The accepted value for the forbidden gap of BaMnSnS4 is around 1.9 eV. For MgSiN2, the forbidden gap is around 5.6 eV. MgSn(OH)6 exhibits a forbidden gap of 4.09 eV. With a forbidden gap of 12.2 eV, MgF2 is an insulator. MgGeP2 is characterized by a forbidden gap of 2.0 eV. It takes 3.92 eV to lift an electron across the forbidden gap of Mg0.27Zn0.73O.